Band gap
- SmMo₆Se₈: 0 eV
- TlSbP₂Se₆: 1.68 eV